Another example is CuInTe₂, with a bandgap of about 0.95 eV.

Ba₃Zn₆(TeO₆)(Si₂O₇)₂ is a wide-gap material. Its bandgap is around 4.4 eV.

Another example is Cd0.99Be0.01Te, with a bandgap of 1.53 eV.

Tl₂Hg₃Te₄ has a 0.9 eV bandgap.